K2EuSiSe5 has a 2.0 eV band gap.

EuH2 has a 1.85 eV band gap.

MgEr2S4 possesses a band gap of around 2.38 eV.

CdEr2S4 (E_g = 1.8 eV) is a semiconductor.

The accepted value for the band gap of Er3GaS6 is 3.08 eV.

The valence and conduction bands of SrEr2S4 are separated by about 3.54 eV.